When LuFeO3 (P63cm, film, 250 nm, 5 K) is measured, the unit cell is a = 5.994 Å, c = 11.78 Å.
When LaCrO3 (Pnma, orthorhombic perovskite, Pbnm setting, 300 K) is measured, the unit cell is a = 5.513 Å, b = 5.476 Å, c = 7.759 Å.
Researchers measured SrPSe3 (P21/c) and found that its unit cell is 26.68 Å³ per atom.
When Li2MnO3 (C2/m) is measured, the unit cell is 8.32 Å³ per atom.
When La2Mo2O7 (Pnnm) is measured, the unit cell is a = 6.034 Å, b = 12.236 Å, c = 3.888 Å, 13.05 Å³ per atom.
Researchers measured Y2Mn2O7 (Fd-3m) and found that its unit cell is a = 9.902 Å, 11.03 Å³ per atom.
Researchers measured K2GeAs2 (Ibam) and found that its unit cell is a = 7.028 Å, b = 13.292 Å, c = 6.548 Å, 30.58 Å³ per atom.
When PH17C4S2N8O4 (P-1, 295 K) is measured, the unit cell is 9.70 Å³ per atom.
Researchers measured Er2Au2Sn (P42/mnm) and found that its unit cell is a = 7.782 Å, c = 7.396 Å.
When SnO (P4/nmm) is measured, the unit cell is a = 3.799 Å, c = 4.841 Å, 17.46 Å³ per atom.
Researchers measured Cs3Fe2Cl9 (P63/mmc, powder, hexagonal, 1.6 K) and found that its unit cell is a = 7.178 Å, c = 17.637 Å.
Researchers measured Bi(SbTe2)3 (R-3m) and found that its unit cell is a = 4.289 Å, c = 30.48 Å.
When NbFeB (P-62m) is measured, the unit cell is a = 6.015 Å, c = 3.222 Å, 11.22 Å³ per atom.
Researchers measured C10H7MnN3O5 (P212121, 298 K) and found that its unit cell is a = 6.69 Å, b = 8.682 Å, c = 17.825 Å, 9.96 Å³ per atom.
When TePb2O5 (Cc) is measured, the unit cell is 14.62 Å³ per atom.
Researchers measured C3H3ON (Pca21, 2 K) and found that its unit cell is a = 18.717 Å, b = 6.521 Å, c = 5.001 Å, 9.54 Å³ per atom.